Energy gap
- K8Na3Tl13: 0 eV
- NaYbO2: 4.5 eV
- Na(FeSb3)4: 0 eV
- NaSc(SeO3)2: 5.5 eV
- NaSb: 0.82 eV
- NaHfCuS3: 1.5 eV
- NaRhO2: 1.8 eV
- sodium tantalum oxide: 4.0 eV
- Nb3Ag: 0 eV
- Nb4N3: 0 eV